Table 3. Bandgap of some solids
Material	E_g (eV)
ZnAg	0
Zn2Mo3O8	1.9
Zn0.5Mg0.5Ga2O4	4.75
ZnFe4CoO8	1.31
CsZnErTe3	2.12
Zn0.88Mn0.12Te	2.32